Ga2O3 (R-3c, film): Band-gap bowing parameter b of corundum (AlxGa1-x)2O3 over x = 0 to 1, with Eg = (1-x)Eg(Ga2O3) + x Eg(Al2O3) - b x(1-x); positive means the gap lies below the straight line from 5.41 to 8.81 eV by measurement -> value 2.16 eV
ZrSe2 (P-3m1, film, 2 layers, 4.5 K): Approximate energy of the in-gap state of a single Zr interstitial (intercalated in the van der Waals gap) in bilayer ZrSe2, relative to the Fermi level, which lies just above the conduction band minimum; negative means below the Fermi level by measurement -> value -0.5 eV
SiC (R3m, 15-layer polytype): Photon energy of the V3 zero-phonon luminescence line of the negatively charged silicon vacancy (spin 3/2) in 15R-SiC (an internal transition of the defect; one of several inequivalent Si sites, site not assigned) by measurement -> value 1.372 eV
GaAs (F-43m): Depth of the Ti4+/Ti3+ deep donor level below the conduction band minimum in Ti-doped GaAs (Ec minus level; positive means inside the gap) by measurement -> value 1 eV
Nb (Im-3m): Activation energy of self-diffusion in bcc niobium, equal to the formation energy plus the migration energy of one Nb monovacancy (positive) by measurement -> value 3.62 eV
Ag (Fm-3m, film): Photon energy at which the real permittivity equals -2 in fcc Ag with 2 at.% Al, down from 3.49 eV in pure Ag by measurement -> value 3.45 eV
GaCuS2 (I-42d, powder, 295 K): Height above the valence band maximum of the partly filled intermediate band made by Sn on 2-4% of the Ga sites of CuGaS2, from the extra sub-gap absorption peak (approximate) by measurement -> value 1.7 eV
Cr (Im-3m): Formation enthalpy of one Cr vacancy in bcc Cr (positive means it costs energy), from the measured onset temperature of positron trapping (1560 K) by an empirical rule; uncertainty 0.13 eV by measurement -> value 2.27 eV
NiO (R-3m, film): Optical band gap of N-doped NiO grown at 200 °C, down from 3.53 eV in undoped NiO grown at room temperature; surface N is 3.34% by XPS, against 2.17% adsorbed on the undoped film by measurement -> value 3.38 eV
GaSe (P63mc): Height above the valence-band top (positive = into the gap) of the shallower acceptor level in Cd-doped p-type GaSe, the final state of the 1.62 eV donor-acceptor emission (77 K) that appears on Cd doping; Cd amount not stated by measurement -> value 0.13 eV
CdO (Fm-3m, film): Direct optical gap, including conduction-band filling, of an undoped CdO film richer in O vacancies (annealed in oxygen at 400 C); it falls to 2.36 eV after a 500 C oxygen anneal, which the authors infer leaves fewer O vacancies; vacancy amount not given by measurement -> value 2.51 eV
TiO2 (Pbca, nanostructure): Band gap of TiO2 in the rutile structure (the gap itself, not a difference), lower than the 3.26 eV of brookite (Pbca) in the same study by measurement -> value 2.98 eV
Si (Fd-3m): Valence-band shear deformation potential d (Pikus-Bir convention, tensile strain positive, +/-0.15 eV), which sets the splitting of the valence-band top, and so of the indirect gap, under uniaxial stress along [111] by measurement -> value -4.85 eV
ZnAg (Pm-3m): Effective vacancy formation enthalpy in ordered beta'-AgZn (energy cost of one vacancy; Ag and Zn sites not distinguished). Lower end of the range 0.53-0.55 eV reported jointly for the beta' and zeta phases by measurement -> value 0.53 eV
MgO (Fm-3m): Thermal ionisation energy of the substitutional Li acceptor ([Li]0 centre) in MgO, as a level above the valence-band top, from the activation energy of hole conduction at 250-673 K (about 0.04 at.% Li; uncertainty 0.01 eV; independent of the [Li]0 concentration) by measurement -> value 0.7 eV
LiCSN (Pnma, polycrystal): Migration enthalpy of a Li vacancy in anhydrous LiSCN (barrier for long-range, DC transport; not a formation energy); positive is a barrier; uncertainty ±0.08 eV by measurement -> value 0.89 eV